Table 9. Band gap of some solids
Material	E_g (eV)
Ce₃Cl(SiS₄)₂	2.77
CsNiCl₃	3.51